U2TeN2 (I4/mmm) | measured | unit cell a = 3.967 Å, c = 12.58 Å, 19.80 Å³ per atom
Sc3RuC4 (Immm, 293 K) | measured | unit cell a = 3.311 Å, b = 4.489 Å, c = 12.385 Å, 11.51 Å³ per atom
KAsF6 (R-3) | measured | unit cell c = 7.32 Å
LuBi2ClO4 (P4/mmm) | measured | unit cell a = 3.823 Å, c = 8.856 Å, 16.18 Å³ per atom
H2C4BrNO3 (P21212, 293 K) | measured | unit cell a = 11.848 Å, b = 12.264 Å, c = 7.891 Å, 13.03 Å³ per atom
UN (Fm-3m, rocksalt, 300 K) | measured | unit cell a = 4.89 Å
Li5VP2O8F2 (P21/c, 150 K) | measured | unit cell 9.89 Å³ per atom
MnTe (P63/mmc) | measured | unit cell a = 4.164 Å, c = 6.726 Å, 25.25 Å³ per atom